Consider distrontium titanate, which has a band gap of about 3.52 eV. The band gap of TiNi₂Sn is 0 eV, as it is metallic. Ti0.997V0.003O2 (E_g = 3.16 eV) is a wide-gap material. What is the band gap of Tb₄Ti(SeO)₄? It is 0.33 eV. IrTi is metallic, so its band gap is 0 eV. Samarium dititanate's band gap is about 3.5 eV.